TmV2BiO8 exhibits a gap of about 2.61 eV. The valence and conduction bands of ScNb(PbO3)2 are separated by 3.2 eV. With a gap of 1.94 eV, HoFe0.5Cr0.5O3 is a semiconductor. The gap in LuRhO3 amounts to approximately 2.2 eV.